Table 8. Band gap of some solids
Material	E_g (eV)
Os₂Sc	0
OsSi₂	1.4
OsP₄	0.4
OsP₂	1.2
Li₃PO₄	8.0
Li₆PS₅I	3.91
LaRhP	0
AgZnPS₄	2.76
ScP	1.1
Te₂P₂O₉	4.3